The conduction band of BaCuSF lies approximately 3.2 eV above its valence band.

The accepted value for the bandgap of BaCu2S2 is 2.3 eV.

Cu3PS3Se is a semiconductor whose bandgap is 2.06 eV.

Cu0.8Ni0.2 has no bandgap: it is a metal.